Table 9. Forbidden gap of some solids
Material	E_g (eV)
diiron arsenide	0
ferrous chromite (FeCr2O4)	2.5